Take the band gap of CeNbO4 to be 3.25 eV. Rb1.54Cu0.77Ti7.23O16 and KCa2Nb3O10 have band gaps of 2.35 and 3.5 eV, respectively. Another example is AgInO2, with a band gap of around 1.92 eV. The band gap of LaVO3 (1.1 eV) is narrower than that of Sc2O3 (6.0 eV). The valence and conduction bands of Li2PtO3 are separated by 2.3 eV. The band gap in Ta0.5Hf0.5N0.5O1.5 amounts to 2.27 eV. What is the band gap of K3GeS3(OH)(H2O)? It is around 3.7 eV. What is the band gap of NaBi3O4Cl2? It is 3.04 eV.